With a band gap of approximately 1.3 eV, RuS2 is a semiconductor. With a band gap of 3.14 eV, Sr3Sc2Cu2S2O5 is a wide-gap material. The band gap of LaTmS3 is 1.6 eV. What is the band gap of Sr2SnS5? It is 2.38 eV.